Values from experiment

composition & method & unit cell \\
\hline
GaAgSe2 (I-42d) & experiment & a = 5.97 Å, c = 10.88 Å, 24.3 Å³ per atom \\
In0.944Pd2.868Cu0.188 (I4/mmm) & experiment & a = 4.12 Å, c = 7.26 Å \\
AlMoP2O9 (P4/ncc) & experiment & a = 8.8 Å, c = 8.7 Å, 13.0 Å³ per atom \\
Cr0.9V0.1O2 (P42/mnm) & experiment & a = 4.44 Å, c = 2.9 Å \\
Zn3As2O6 (Pbam) & experiment & a = 6.09 Å, b = 14.41 Å, c = 7.81 Å, 15.6 Å³ per atom \\
Li2IrO3 (Fddd, orthorhombic hyperhoneycomb) & experiment & a = 5.91 Å, b = 8.46 Å, c = 17.83 Å \\
NaAl6Fe3Si6B3H3O30F (R3m) & experiment & a = 15.87 Å, c = 7.19 Å, 9.9 Å³ per atom \\
ZrTe3 (P21/m, 293 K) & experiment & 29.0 Å³ per atom \\
GdPd3 (Pm-3m, cubic AuCu3 type, 300 K) & experiment & a = 4.09 Å \\
Ca6Si6O19 (P2/c) & experiment & 14.2 Å³ per atom \\
Mo2C (Pbcn, powder, orthorhombic beta phase, Pbcn setting, 300 K) & experiment & a = 4.73 Å, b = 6.03 Å, c = 5.21 Å \\
Ga0.9866Ta0.2934Nb0.7Cr0.02O4 (P2/c) & experiment & a = 4.6 Å, b = 5.57 Å, c = 4.96 Å \\